Pd₁₆S₇ is a metallic conductor, and has no band gap. It takes 2.58 eV to lift an electron across the band gap of Y₂S₃. NaAsS₂ and Cu0.68Ga0.64Ge0.35S2 have band gaps of 2.23 and 2.3 eV, respectively. For CdGaInS₄, the band gap is 2.58 eV. The band gap in CeTmS₃ amounts to 1.3 eV. How wide is the band gap in Cu0.88Ga0.815Ge0.17S2? It's approximately 2.15 eV. Cu1.10Ga1.09Ge0.91S4 is a semiconductor. Its band gap is 2.49 eV. For NaInS₂, $E_g$ = 2.3 eV. It takes approximately 2.6 eV to lift an electron across the band gap of S.